The gap is 0 eV for EuNi₂P₄ and 0 eV for YbNi₂B₂C.